Measured properties

[measured] Sr2Ir0.88Rh0.12O4 (I41/a, doped, tetragonal layered perovskite, for Ir, 4 K): ordered moment = 0.18 μB
[measured] Sr2InOsO6 (P21/c, by neutron diffraction, for Os): ordered moment = 1.8 μB